compound	value (measured) [°C]
GeTe (R3m): Temperature of the polar rhombohedral (R3m, ferroelectric order) to cubic rocksalt transition in Ge0.75Sn0.25Te, with 25% of Ge replaced by Sn (±10 °C); Sn lowers it from about 400 °C in pure GeTe	230